| Material | $E_g$ (eV) |
|---|---|
| KInSn2S6 | 2.17 |
| K6CdTe4 | 2.51 |
| potassium iodate (KIO3) | 4.02 |
| K4Ce2Ta10O30 | 2.3 |